The bandgap of Ba2Sb2O2S3 is 2.78 eV.

LaS3Y is known to have a bandgap of approximately 2.0 eV.

Consider BaHf0.54Zr0.46S3, which has a bandgap of about 1.94 eV.

Zn4In2S7 is a semiconductor whose bandgap is about 2.79 eV.

CuAgZnSnS4's bandgap is approximately 1.4 eV.

Ag2BaSnS4 has a 1.88 eV bandgap.

Na4SnS4 is a wide-gap material with a bandgap of 3.25 eV.

Na6Pb3(PS4)4 exhibits a bandgap of 2.7 eV.

CsCuTeS3 is a semiconductor with a bandgap of around 2.15 eV.

Another example is CuGaSSe, with a bandgap of 2.08 eV.